Silver(I) chromate is known to have a gap of about 1.8 eV. Chromium tribromide has a gap of about 1.48 eV. Eg(chromium diantimonide) = 0.16 eV. Chromium(III) tantalate (CrTaO4) has a gap of 2.82 eV. Chromium disilicide (CrSi2) has a gap of 0.35 eV. Holmium chromite is a wide-gap material whose gap is 3.29 eV. The accepted value for the gap of chromic sulfide (Cr2S3) is 0.9 eV. The gap in barium chromate (BaCrO4) amounts to about 2.63 eV. Zr2Co is a metallic conductor, and has no gap. The gap of cobaltous chloride (CoCl2) is about 3.35 eV.